CaTa4O11
Band-gap energy: 4.4 eV

Ca3N2
Band-gap energy: 1.55 eV